CsPb2Cl0.93Br4.07's band gap is 3.88 eV. CsTaGeS5 and Cs5Cu3Cl6I2 have band gaps of 1.99 and 3.74 eV, respectively. CsFe2As2 is metallic, so its band gap is 0 eV. Consider Cs4CuSb2Cl12, which has a band gap of around 1.0 eV. Cs4PbCl6 (E_g = 4.37 eV) is a wide-gap material.